Band gap
- Sr₂MgSi₂O₇: 7.0 eV
- MgY₂S₄: 2.38 eV